Cs3Sb1.48Bi0.52Cl9 and CsNdTa2O7 have band gaps of 2.83 and 4.4 eV, respectively. The band gap of Cs2SnP2Se6 is 2.06 eV. The valence and conduction bands of CsSnBr2.01Cl0.99 are separated by approximately 2.1 eV. The band gap of C8Cs is 0 eV, as it is metallic. What is the band gap of dichromium nitride? It has none, as it is a metal. Cr3Os has a band gap of 0 eV. It is a metal. CeCrGe3 is a metal, with no band gap. Cr3B2 is a metallic conductor, and has no band gap. Chromium(III) oxide (Cr2O3) is a wide-gap material. Its band gap is about 3.4 eV.